Experimental results

| compound | band gap [eV], measured |
|---|---|
| GaS (R-3m, 3-layer polytype, film, room-temperature photoluminescence) | 2.55 |
| HgS (P3221, roughly, an optical gap, at an unstated temperature) | 2.27 |
| YInO3 (P63cm, powder, diffuse reflectance edge) | 3.8 |
| Cu2WO4 (P1, powder, diffuse reflectance) | 1.97 |
| BiOBr0.8I0.2 (P4/nmm, tetragonal layered solid solution, UV-visible diffuse reflectance) | 2.23 |
| In4Te3 (Pnnm) | 0.48 |
| YVO3 (Pnma, perovskite, RIXS at O K edge) | 1.7 |
| NaCd4P3 (R-3m, nanostructure, diffuse reflectance) | 1.0 |
| OsP2 (Pnnm, powder, optical reflectance, 300 K) | 1.2 |
| CdTe (F-43m, zinc blende, photoreflectance, 300 K) | 1.5 |
| W0.988Co0.012O3 (P21/c, film, photocurrent (IPCE) onset) | 2.7 |
| Y2NiMnO6 (P21/c, ceramic, monoclinic B-site ordered double perovskite, UV-visible absorption) | 1.68 |